Some typical values of the bandgap are 1.6 eV for Mg₃P₂, 2.85 eV for Na₄MgSi₂Se₆, 0 eV for Mg, 2.9 eV for Mg₂YVO₆, 0 eV for HgMg₂ and 4.14 eV for MgAl₂S₄.